Another example is Sr0.25Pb1.75GeSe4, with a band gap of about 1.45 eV.

The conduction band of strontium pyroantimonate lies about 4.0 eV above its valence band.